Boron subphosphide is a wide-gap material with a band gap of around 3.3 eV.

Lithium metaborate (LiBO2) has a 7.56 eV band gap.

Ditungsten boride is a metallic conductor, and has no band gap.

Yttrium tetraboride (YB4) has a band gap of 0 eV. It is a metal.